C₂₄H₆₆N₆O₃Bi₃I₁₇ is a semiconductor whose band gap is approximately 1.59 eV.

It takes 2.61 eV to lift an electron across the band gap of C₁₀H₄N₄S₄.

The band gap of aluminum hydride (AlH₃) is around 3.72 eV.

For H₂, the band gap is 15.0 eV.

Mn₃As₂H₂₆S₈N₁₀ and BiB₂O₄(OH) have band gaps of 2.46 and 4.28 eV, respectively.